composition, source, value [muB per Co atom]
"LaCo2 (Fd-3m): Upper limit on the ordered moment per Co atom in the weakly ferromagnetic ground state of cubic Laves LaCo2 (Co spins parallel, easy axis [111]); the moment is nonzero but below this value", experimental, 0.1
"Co2Ge (Pnma, 4.2 K): Magnetic moment per Co atom (average over the Co sites) at 4.2 K in ferromagnetic, atomically ordered orthorhombic Co2Ge", experimental, 0.113
"Mn2GaCo (F-43m, film, 295 K): Spin moment of Co (positive is parallel to the net magnetisation) at room temperature in a Mn2CoGa (001) film under small biaxial tensile strain (out-of-plane lattice parameter 5.81 Å against 5.86 Å in bulk)", experimental, 0.98
"Co3(SnS)2 (R-3m, 2 K): Saturation moment per Co atom in the ferromagnetic state (Co spins parallel, easy axis c) at 2 K", experimental, 0.29